Ag2BiO3 is characterized by a gap of 1.25 eV.

AgPbSbS3 possesses a gap of 1.5 eV.